With a band gap of 1.67 eV, KSbS₂ is a semiconductor. KCl exhibits a band gap of 8.5 eV. KBiP₂S₆ ($E_g$ = 2.3 eV) is a semiconductor. $E_g$(K₄Nb₆O₁₇) = 3.3 eV. K₂TeBr₆ is a semiconductor whose band gap is 2.17 eV. The band gap is 2.2 eV in K₃Sm(AsS₄)₂, against 2.01 eV in Na0.35K0.65AsSe2. The conduction band of K₂SbF₂Cl₃ lies about 4.01 eV above its valence band. It takes 1.89 eV to lift an electron across the band gap of K₂SnAs₂S₆. KTiNbO₅ possesses a band gap of around 3.6 eV.